LiSi2N3 possesses a band gap of 6.4 eV.

The band gap of YSi2 is 0 eV, as it is metallic.

LaRuSi3 is a metallic conductor, and has no band gap.

It takes 4.64 eV to lift an electron across the band gap of Ba2In2Si3O10S.